The band gap is 0.93 eV for Zn3As2, 2.8 eV for Zn2NF, 2.29 eV for ZnIn2S4 (hexagonal) and 3.28 eV for Zn2NBr.